Ca2CdP2 is a semiconductor with a band gap of approximately 1.98 eV.

Cd0.245Hg0.755Te is a narrow-gap material with a band gap of around 0.14 eV.

CsCdTbSe3 possesses a band gap of 2.67 eV.

Consider AgCd2GaSe4, which has a band gap of approximately 1.7 eV.